formula, source, value [emu/g]
Fe3Ge (Pm-3m): Approximate saturation magnetization per gram of ferromagnetic (all Fe spins parallel) cubic L1_2 Fe3Ge; measurement temperature not stated, experimental, 150